Reported measurements

Experiment gives Nb3Sn (Pm-3n, tunnelling) an electron–phonon coupling constant of 1.6.
Experiment gives SrIr2 (Fd-3m, by the Allen–Dynes formula, from the critical temperature, on a polycrystal) an electron–phonon coupling constant of 1.2.
Experiments find that TaNb (Im-3m, McMillan) has an electron–phonon coupling constant of 0.71.
Experiment gives SiB2Mo5 (I4/mcm, polycrystal, McMillan) an electron–phonon coupling constant of 0.57.